SnSe0.8Te0.2 possesses a band gap of 0.6 eV. Sc6FeTe2 is metallic, so its band gap is 0 eV. BaTeO3 (P21/m) has a band gap of approximately 3.7 eV. For PbSe0.5Te0.5, the band gap is about 0.3 eV. CuTe2Cl is a semiconductor whose band gap is around 1.2 eV. Te2P2O9 exhibits a band gap of 4.3 eV. Sb1.97Cr0.03Te3 and Sm2Te3 have band gaps of 0.17 and 0.7 eV, respectively. Consider K2TeI6, which has a band gap of about 1.38 eV. Mo3Tc is metallic, so its band gap is 0 eV.